GeBi4Te7 is known to have an energy gap of 0.21 eV.

HfGe is a metal, with no energy gap.

Ge38Sb8I8 has a 1.16 eV energy gap.

Another example is Mg2GeSe4, with an energy gap of 2.02 eV.